| Compound | Gap (eV) |
|---|---|
| ErNi2B2C | 0 |
| UNi2In | 0 |
| dinickel boride | 0 |
| MoNiP | 0 |
| ErNi0.96Sb | 0.1 |
| HoNi0.92Sb | 0.15 |
| nickel ditelluride | 0 |
| UNiGa | 0 |
| magnesium nickel hydride | 1.68 |
| Ni3Sn2S2 | 0 |